Experimental results

Si (Fd-3m, diamond cubic, 300 K) | experimental | elastic constant C12 64 GPa
Ta0.096W0.904 (Im-3m, 298 K) | experimental | elastic constant C12 197 GPa
TiCo (Pm-3m) | experimental | elastic constant C12 129 GPa
GeO2 (P3221) | experimental | elastic constant C12 22 GPa
H2 (P63/mmc, 13.2 K) | experimental | elastic constant C12 0.13 GPa
RbBr (Fm-3m, 4.2 K) | experimental | elastic constant C12 4.7 GPa
Ca3TaGa3(SiO7)2 (P321, 4.2 K) | experimental | elastic constant C12 83 GPa
Zn0.74Fe0.18Mg0.08Al2O4 (Fd-3m, doped, normal spinel) | experimental | elastic constant C12 169 GPa
V0.825Cr0.175 (Im-3m, 298 K) | experimental | elastic constant C12 120 GPa
Sr(NO3)2 (Pa-3, at 293 K) | experimental | elastic constant C12 29 GPa
Ca3TaGa3(SiO7)2 (P321) | experimental | elastic constant C12 75 GPa
Pd (Fm-3m, 300 K) | experimental | elastic constant C12 176 GPa
Au (Fm-3m) | experimental | elastic constant C12 161 GPa
Fe0.394Ni0.606 (Fm-3m, 4 K) | experimental | elastic constant C12 150 GPa
Fe0.66Ni0.34 (Fm-3m) | experimental | elastic constant C12 92 GPa